Another example is Gd2MoO6, with a band gap of 3.28 eV.

In2Mo15Se19 is a metal, with no band gap.